Laboratory data

WS2 (P63/mmc, film, 1 layer): Approximate fraction x of S replaced by Te at which as-grown monolayer WS2(1-x)Te2x changes from the semiconducting 1H phase (lower x) to the metallic 1T' phase (higher x); samples were 1H up to x = 0.35 and 1T' from x = 0.52 | measured | value 0.5 Te fraction x